Consider SnZr0.58Ti0.42Se3, which has a band gap of 0.78 eV. CeTi₂O₆ ($E_g$ = 2.7 eV) is a semiconductor. $E_g$(Ti0.9375V0.0625O2) = 2.91 eV. How wide is the band gap in Ca₃Ti₂O₇? It's 3.94 eV. Ti0.625Mo0.375 is metallic, so its band gap is 0 eV. The valence and conduction bands of Zr0.2Ti0.8S3 are separated by 1.19 eV.